Bandgap
- NaAsSe2: 1.87 eV
- silver aluminum diselenide (AgAlSe2): 2.55 eV
- CsCdYSe3: 2.54 eV
- RbH3(SeO3)2: 4.84 eV
- BaZnGeSe4: 2.46 eV
- Cu1.1Al0.9Se1.9: 2.61 eV